Experimental results

MnB (Pnma, polycrystal): Ferromagnetic Curie temperature with 40% of the Mn replaced by Fe (567 K in undoped MnB) | measured | value 721 K
La(MnGe)2 (I4/mmm, polycrystal): Néel temperature of LaMn2Ge2 (approximate): transition on cooling from the paramagnet to an incommensurate antiferromagnetic flat spiral of Mn spins | measured | value 430 K
RbCdF3 (Pm-3m): Temperature of the highest of five successive structural phase transitions in RbCdF3 with half of the Rb replaced by K (Rb0.5K0.5CdF3); the others lie at 258, 250, 232 and 222 K, and the M- and R-point soft phonons condense together | measured | value 268 K
MgCu2O3 (Pmmn): Antiferromagnetic ordering temperature of undoped MgCu2O3, the x = 0 reference of the Li-doped series Mg(1-x)Li(x)Cu2O3, in which it falls to 7.5 K at x = 0.30 | measured | value 94 K
Mn3Sn (P63/mmc): Néel temperature (inverse triangular antiferromagnetic order) of unsubstituted Mn3Sn, with no Fe | measured | value 420 K
SrMnO3 (P63/mmc, 4-layer polytype, powder): Néel temperature (antiferromagnetic order) of 4H Sr0.5Ba0.5MnO3, in which 50% of the Sr is replaced by Ba | measured | value 264 K
ZrTe2 (P-3m1): Superconducting transition temperature of ZrTe1.85Se0.15 (7.5% of Te replaced by Se), the top of the superconducting dome; pure ZrTe2 does not superconduct down to 1.8 K | measured | value 4.8 K
MnInNi2 (Fm-3m, film, 39 nm): Curie temperature (onset of ferromagnetic order) of a 39 nm granular polycrystalline L21 Ni2MnIn film, close to the bulk value (no film orientation stated) | measured | value 318 K